Some typical values of the band gap are 0 eV for YbAlB₄, 0 eV for Zr₄Al₃, 0 eV for UAl₃Ni₂ and 0 eV for trititanium aluminide.